Going from molybdenum diselenide (MoSe₂) to CuAlGeSe₄, the bandgap rises from 1.1 eV to 2.25 eV.

CuGaS0.5Se1.5 and Cu1.93Zn0.98Si1.03Se4 have bandgaps of 1.87 and 2.22 eV, respectively.

Cu2CdGeS0.8Se3.2 has a 1.45 eV bandgap.

Ruthenium diselenide ($E_g$ = 0.9 eV) is a semiconductor.

Cadmium(II) selenide (CdSe) ($E_g$ = 1.74 eV) is a semiconductor.

The bandgap is 1.66 eV in HfS1.36Se0.64, against 1.2 eV in CuBi(PSe₃)₂.

Copper diselenide (CuSe₂) is a metallic conductor, and has no bandgap.